Na0.3K0.7Ag2PS4
Bandgap: 2.89 eV

Cu0.8Ag0.2In5S8
Bandgap: 1.34 eV